| Crystal | Bandgap (eV) |
|---|---|
| lanthanum gallate (LaGaO₃) | 4.4 |
| Zn0.25Mn0.75Ga2Se4 | 2.52 |
| GaV | 0 |
| Y₃GaS₆ | 2.88 |
| gallium(II) telluride (GaTe) | 1.66 |
| AgGaSiSe₄ | 2.63 |
| Ga2.5As1.5Se1.5 | 1.6 |
| Zn0.9Ga0.1N0.1O0.9 | 2.82 |
| lithium metagallate (LiGaO₂) | 5.6 |
| In0.4Ga1.6HgSe4 | 1.99 |